What is the bandgap of OsNb₃? It has none, as it is a metal.

Consider Nb₂Sn₂O₇, which has a bandgap of 2.3 eV.